The bandgap is 0 eV for W3P, 2.96 eV for Li2Co(WO4)2, 0.98 eV for Mo0.91W0.09Te2, 3.5 eV for CsHf0.5W1.5O6, 3.12 eV for AgIn(WO4)2 and 3.5 eV for CsMg0.25W1.75O6.